LaZnAsO (E_g = 1.5 eV) is a semiconductor. The accepted value for the energy gap of cadmium germanium diarsenide is approximately 0.53 eV. YZnAsO is a semiconductor with an energy gap of approximately 1.9 eV. IrSi3As3 has an energy gap of around 1.2 eV. Consider FeAsSe, which has an energy gap of 0.6 eV. Zinc monoarsenide is known to have an energy gap of 0.9 eV.